Gap
- PdSbSe: 0 eV
- NbCu3Se4: 2.14 eV
- Bi2Te2.1Se0.9: 0.33 eV
- BaV2SeO8: 2.13 eV
- Rb4GeP4Se12: 2.0 eV
- AuSe: 0.6 eV
- CuSe2: 0 eV
- BaTiSe3: 0.2 eV
- (TaSe4)2I: 0.26 eV
- SnSe0.67S0.3I0.03: 0.97 eV